Experimental results

- HfZrB4 (P6/mmm, 98% dense): Young's modulus (experimental) 528 GPa
- Fe7Pd3 (Fm-3m, 295 K): Young's modulus (experimental) 72 GPa
- TiC0.86N0.10 (Fm-3m, 290 K): Young's modulus (experimental) 440 GPa
- WSi2 (I4/mmm, tetragonal): Young's modulus (experimental) 438 GPa
- Nd (P63/mmc, 4-layer polytype): Young's modulus (experimental) 42 GPa
- SrTiO3 (Pm-3m): Young's modulus (experimental) 285 GPa
- Ta0.15Ti0.85C (Fm-3m): Young's modulus (experimental) 457 GPa
- Gd (P63/mmc, polycrystal, 300 K): Young's modulus (experimental) 56 GPa
- Sm2Zr2O7 (Fd-3m, polycrystal, 100% dense): Young's modulus (experimental) 220 GPa
- Ta (Im-3m, film): Young's modulus (experimental) 188 GPa
- Ti4ZrC4N (Fm-3m): Young's modulus (experimental) 500 GPa
- Yb (Fm-3m): Young's modulus (experimental) 24 GPa
- In (I4/mmm): Young's modulus (experimental) 13 GPa